KBiS2 (alloy) has a bandgap of about 1.23 eV.

Take the bandgap of La4Ge3S6O6 to be about 3.67 eV.

Nickel disulfide (NiS2) and SnS1.6Se0.4 have bandgaps of 0.27 and 1.9 eV, respectively.

CeTmS3's bandgap is 1.3 eV.

Consider Ba5In4Te4S7, which has a bandgap of 2.13 eV.

Another example is K2Zn3S4, with a bandgap of approximately 3.7 eV.

Eu2ZnGe2S6O has a bandgap of around 2.35 eV.

The valence and conduction bands of Hg7InS6Cl5 are separated by 2.54 eV.

The valence and conduction bands of PbSnS2 are separated by 1.05 eV.